For NbO, the band gap is zero.

Eg(KNb3O8) = 3.7 eV.

BaSr2Sc2Cu2S2O5 is a wide-gap material with a band gap of approximately 3.21 eV.

Consider Ca3GeO, which has a band gap of about 0.8 eV.

How wide is the band gap in HgSO4? It's 4.13 eV.

For SiHO0.14, Eg = 2.47 eV.

For AgMnO2, the band gap is 1.43 eV.

Pb5Ge3O11 possesses a band gap of 3.2 eV.

What is the band gap of NaH3(SeO3)2? It is approximately 4.95 eV.

For V2O5, the band gap is 2.24 eV.